Experimental results

composition	unit cell (measured)
K2TeCl6 (Fm-3m)	a = 10.14 Å, 28.96 Å³ per atom